Table 3. Band gap of some solids
Material	E_g (eV)
KPb2Cl5	4.79
K2ZnSe2	3.4
NaK3Sn3Se8	2.2
KPbBiSe3	0.58
K2Na2Sn3S8	2.38
K2TiCu2S4	2.04
KY(WO4)2	4.3
K2V3O8	0.5
K2Zn3Se4	3.0
KCu3S2	1.46